Bi₃O₄Cl
Energy gap: 2.8 eV

Li₂B₄O₇
Energy gap: 10.1 eV

Gd₂CuO₄
Energy gap: 1.41 eV

BaIrO₃
Energy gap: 0.15 eV

NaAl(MoO₄)₂
Energy gap: 4.5 eV

CaO
Energy gap: 7.0 eV